The gap is 3.3 eV for boron thiophosphate, 1.35 eV for copper selenophosphate, 1.18 eV for FeSi4P4, 3.61 eV for ScV0.4P0.6O4, 0.13 eV for CeFe4P12, 4.05 eV for sodium tetrathiophosphate (Na3PS4), 0.43 eV for cobalt triphosphide, 2.03 eV for TlDyP2Se6, 2.02 eV for cadmium diphosphide (CdP2) and 3.0 eV for manganese phosphorus trisulfide.